In2S3 (I41/amd, polycrystal): Phase stability limit: Se content x in In2.67S4-xSex above which the disordered cubic alpha spinel forms in place of vacancy-ordered tetragonal beta-In2S3 (x = 0.15 is 3.75% of the S replaced by Se; the two phases already coexist at x = 0.1) by measurement -> value 0.15 Se atoms per In2.67S4-xSex formula unit